Some typical values of the bandgap are 1.4 eV for TbMn2O5, 1.28 eV for YMO, 2.65 eV for Mn(SbO2)2, 1.58 eV for Mn2Ga2S5, 0 eV for MnGa4, 0 eV for CaMo6S8, 1.54 eV for Li2CuMo2O8, 3.0 eV for molybdenum trioxide (MoO3), 3.69 eV for NaEr(MoO4)2 and 0 eV for molybdenum borosilicide.